In the laboratory, HfPdSb (Pnma, powder) shows a unit cell of b = 4.204 Å.

In the laboratory, DyAgZnAs2 (P-3m1) shows a unit cell of a = 4.211 Å, c = 6.805 Å.

In the laboratory, Zr2CoCu (P21/m) shows a unit cell of a = 3.275 Å, b = 4.186 Å, c = 5.203 Å.

In the laboratory, Sr3TbRhO6 (R-3c, powder) shows a unit cell of a = 9.766 Å, c = 11.381 Å.

In the laboratory, CaNb2O6 (Pbcn) shows a unit cell of a = 14.94 Å, b = 5.73 Å, c = 5.22 Å.

According to lab measurements, SmCrO4 (I41/amd) has a unit cell of a = 7.251 Å, c = 6.356 Å, 13.92 Å³ per atom.

According to lab measurements, Al3Bi5Cl12 (R-3c) has a unit cell of a = 11.86 Å, c = 30.1 Å, 30.56 Å³ per atom.

In the laboratory, Rb2CrH2Cl5O (Pnma, 295 K) shows a unit cell of a = 13.812 Å, b = 9.771 Å, c = 7.152 Å, 21.94 Å³ per atom.

According to lab measurements, CoO (Fm-3m, rock salt) has a unit cell of a = 4.261 Å.

According to lab measurements, Sr4Ru1.77Mn1.23O10 (I4/mmm, tetragonal n=3 Ruddlesden-Popper, 300 K) has a unit cell of a = 3.91 Å, c = 27.96 Å.

According to lab measurements, SbCl5 (P63/mmc) has a unit cell of a = 7.414 Å, c = 7.94 Å, 31.50 Å³ per atom.

According to lab measurements, Zn0.9496Fe0.0504S (P63mc) has a unit cell of a = 3.825 Å.

In the laboratory, Gd3ReO8 (P21/c) shows a unit cell of 12.50 Å³ per atom.

In the laboratory, Mg(ScSe2)2 (Fd-3m, powder) shows a unit cell of a = 11.128 Å.

According to lab measurements, KLaTe2 (R-3m) has a unit cell of a = 4.66 Å, c = 24.41 Å.

According to lab measurements, RbPH2O4 (P21/m) has a unit cell of 13.58 Å³ per atom.

In the laboratory, RbZnF3 (P63/mmc) shows a unit cell of a = 5.9 Å, c = 14.433 Å, 14.50 Å³ per atom.

According to lab measurements, NaZn(HO)3 (P42bc) has a unit cell of a = 10.831 Å, c = 5.33 Å.

In the laboratory, Au0.97Fe0.03 (Fm-3m, 300 K) shows a unit cell of a = 4.072 Å.

According to lab measurements, AuMnSn (F-43m) has a unit cell of a = 6.341 Å.

In the laboratory, Ti5.024Si2.504Al0.472 (P63/mcm) shows a unit cell of a = 7.496 Å, c = 5.174 Å.

According to lab measurements, AsF5 (P63/mmc) has a unit cell of a = 5.771 Å, c = 6.414 Å.

According to lab measurements, PrLuSe3 (Cmcm, 193 K) has a unit cell of a = 4.005 Å, b = 12.996 Å, c = 9.865 Å, 25.67 Å³ per atom.

In the laboratory, ZnS (F-43m, nanostructure) shows a unit cell of a = 5.402 Å.